IrTe2 is a metal (E_g = 0 eV).

The band gap of CuIn5Te8 is 0.94 eV.

Tl2SnTe5 has a band gap of 0.25 eV.

What is the band gap of AgTe3? It has none, as it is a metal.

With a band gap of 3.68 eV, Zn3Pb3TeV2O14 is a wide-gap material.

The band gap of Hg2GeTe4 is 0.4 eV.